Table 9. Band gap of some solids
Material	E_g (eV)
MgSn(OH)6	4.09
Mg2SiO4	8.7
Mg2YVO6	2.9
MgBi2O6	1.8
LaMg6Ga6S16	3.0
Mg0.375Mn0.625GeN2	2.7